Table 6. Band gap of some solids
Material	Eg (eV)
Ca2CdTeO6	3.9
SnTe	0.18
ZnIn2Te4	1.4
AgBiTe2	0.3